Table 4. Energy gap of some solids
Material	E_g (eV)
BaZr0.999Bi0.001O3	4.9
Mg3Sb1.5Bi0.5	0.28
Bi(BO₂)₃	4.55
Bi₄Rh	0